Bandgap
- RbTb2CuSe4: 1.62 eV
- CuInGeSe4: 1.26 eV
- CsCdGdSe3: 2.6 eV
- Cu2GeSe3: 0.78 eV